CaTe is a wide-gap material. Its forbidden gap is 4.1 eV. The valence and conduction bands of Cd0.2595Hg0.7405Te are separated by around 0.16 eV. Consider LiInTe2, which has a forbidden gap of 1.5 eV. For Bi2Te1.5S1.5, E_g = 0.2 eV.